NdPt3Si is a metal, with no forbidden gap.

NiPtSi is a metal, with no forbidden gap.

CePtSi has a forbidden gap of 0 eV. It is a metal.

Pt3Y7 has no forbidden gap: it is a metal.

For praseodymium orthochromite (PrCrO3), E_g = 3.2 eV.

The accepted value for the forbidden gap of praseodymium(III) oxide is approximately 3.8 eV.

The forbidden gap of PrOs4As12 is 0 eV, as it is metallic.

The forbidden gap of PrZnAsO is about 1.9 eV.

Pr2TeO2 (E_g = 2.6 eV) is a semiconductor.

PrOs4P12 is a metal (E_g = 0 eV).